Going from Sr(RuO3)2 to CaNbO2N, the band gap rises from 0.4 eV to 2.0 eV. With a band gap of 3.31 eV, Ag2SO3 is a wide-gap material. SmInO3 ($E_g$ = 4.12 eV) is a wide-gap material. For GeFe2O4, $E_g$ = 2.3 eV. CrFeO3 is characterized by a band gap of around 1.67 eV.